[experimental] CaB2H16C4O (P21/c, 150 K): unit cell = 8.72 Å³ per atom
[experimental] Nd2Si3Ni (P6/mmm): unit cell = a = 4.042 Å, c = 4.163 Å